TmSbPd has a 0.09 eV band gap.

GePdYb is a metallic conductor, and has no band gap.

The band gap of PbCrO4 is about 2.3 eV.

CsPbBr0.3Cl2.7 is characterized by a band gap of about 2.86 eV.

Pb9As4S15 has a band gap of 1.6 eV.

Pb3.0SBr1.2I2.8 is a semiconductor with a band gap of 2.26 eV.